Ba3Ge2O4Te3 is a semiconductor with a band gap of around 2.08 eV. The band gap in CsBi4Te6 amounts to 0.1 eV. It takes about 0.33 eV to lift an electron across the band gap of Te. The valence and conduction bands of Ag2Te are separated by 0.06 eV. Li2GeTeO6's band gap is 4.65 eV. It takes around 0.26 eV to lift an electron across the band gap of BaBiTe3.